Consider Cu2SiS3, which has a forbidden gap of 2.56 eV.

Take the forbidden gap of CsCuTeS3 to be about 2.15 eV.

NaCu5S3 and CsTaWO6 have forbidden gaps of 0.49 and 3.5 eV, respectively.

For Cs2LiYCl6, E_g = 7.5 eV.

The forbidden gap in Cs3Sb0.26Bi1.74Cl9 amounts to 2.95 eV.

The valence and conduction bands of CsCu2Br3 are separated by about 3.89 eV.

It takes 2.34 eV to lift an electron across the forbidden gap of Cs2Sb2Sn3S10.

How wide is the forbidden gap in Cs3Bi? It's 0.5 eV.

What is the forbidden gap of CsGaSe3? It is 2.17 eV.